The valence and conduction bands of CsCdBr3 are separated by 4.1 eV.

Another example is Cd0.37Zn0.63Se, with a band gap of about 2.23 eV.